For Bi₄ClI₃O₄, the bandgap is 1.81 eV.

With a bandgap of about 2.17 eV, LaBiFe₂O₆ is a semiconductor.